Going from Li2In2SiSe6 to SrLiAl3N4, the band gap rises from 2.54 eV to 4.7 eV.

It takes 2.0 eV to lift an electron across the band gap of Li0.02Mg0.99Zr0.99N2.

Li2ZnGeS4 is characterized by a band gap of 4.07 eV.